Values from experiment

When BiBr (C2/m, a higher-order topological insulator, at 30 K, by angle-resolved photoemission, on a single crystal) is measured, the band topology is crystalline.